| Material | E_g (eV) |
|---|---|
| BiNa | 0 |
| CuBi(WO4)2 | 1.8 |
| Bi2Ir2O7 | 0 |
| BiSCl | 1.89 |